Measured properties

formula	unit cell (experimental)
Y2CF2 (P-3m1, powder)	c = 6.29 Å
C8H12FeN2O2S2 (P-1, 100 K)	11.61 Å³ per atom
Co(ReO4)2 (P-3m1, 295 K)	a = 5.731 Å
Nd2Pd3Ge5 (Ibam)	a = 10.141 Å, b = 12.054 Å, c = 6.132 Å